Cu2ZnSn0.5Ge0.5S4
Forbidden gap: 1.94 eV

Sn (white)
Forbidden gap: 0 eV

Cs2SnCl2.68Br3.32
Forbidden gap: 3.55 eV

NaSnAsS4
Forbidden gap: 2.17 eV